The energy gap of PbBi2Nb2O9 is 2.88 eV. Bi2Mo3O12 is a semiconductor whose energy gap is 2.88 eV. Another example is Ba3In2Ag2Se2O5, with an energy gap of 1.44 eV. It takes approximately 2.45 eV to lift an electron across the energy gap of Rb1.56Ni0.78Ti7.22O16.